Band gap
- KZn₂BO₃Cl₂: 6.39 eV
- CsSnCl2.7Br0.3: 2.71 eV
- Cu₆PS₅Cl: 2.22 eV
- copper(I) chloride (CuCl): 3.4 eV
- Hg₃Se₂Cl₂: 3.2 eV
- Cs2SnCl2.35Br3.65: 3.4 eV